How wide is the band gap in Zn₅In₂S₈? It's around 2.84 eV.

ZnYb₂S₄ possesses a band gap of 2.5 eV.

Take the band gap of HgS to be 2.0 eV.

Consider HfS1.66Se0.34, which has a band gap of 1.73 eV.